ZrGeTe has a band gap of 0 eV. It is a metal.

Ni21Zr8 is metallic, so its band gap is 0 eV.

BaZrS3's band gap is 1.81 eV.

It takes approximately 1.16 eV to lift an electron across the band gap of ZrSnS3.

The conduction band of Ba2Hf0.96Zr1.04S6 lies approximately 1.92 eV above its valence band.

Zr0.8Ti0.2S3 is characterized by a band gap of 1.65 eV.

The conduction band of Ag2ZrF2(SeO3)2 lies 3.12 eV above its valence band.

For Zr, the band gap is zero.

The conduction band of Bi2Zr2O7 lies approximately 2.27 eV above its valence band.

Ge2Zr is a metal, with no band gap.